SmNbO₄ is a wide-gap material whose band gap is around 4.95 eV. CaIrO₃ possesses a band gap of 0.34 eV. Mg0.27Zn0.73O is characterized by a band gap of 3.92 eV. The band gap in SiO₂ amounts to about 9.0 eV. The accepted value for the band gap of Bi₂Mo₂O₉ is 3.1 eV. PrMnO₃ is a semiconductor. Its band gap is about 1.0 eV.